For Pb5S2I6, E_g = 1.8 eV.

Ge38Sb8I8 is a semiconductor whose band gap is approximately 1.16 eV.

LiIn(IO3)4 is known to have a band gap of about 4.27 eV.

The accepted value for the band gap of AuTeI is about 0.9 eV.

Take the band gap of CrI3 to be 1.2 eV.

SnSe0.87S0.1I0.03 and LaOI have band gaps of 0.93 and 4.82 eV, respectively.

With a band gap of 3.1 eV, Ba1.764H2.529I is a wide-gap material.

Cs2PtI6 (E_g = 1.3 eV) is a semiconductor.

Another example is Ag5IO6, with a band gap of 1.4 eV.